Values from experiment

Experiments find that RbCuC2 (P42/mmc, powder) has a unit cell of a = 4.918 Å.